| Material | Band-gap energy (eV) |
|---|---|
| LaMo6Se8 | 0 |
| La3Ru8B6 | 0 |
| LaWN3 | 1.2 |
| LaFe0.5Mo0.5O3 | 2.03 |
| La2Mo3O12 | 3.6 |
| La3Sn5 | 0 |
| La4Bi3 | 0 |
| LaSi2 | 0 |
| LaYbS3 | 1.6 |
| LaCrGe3 | 0 |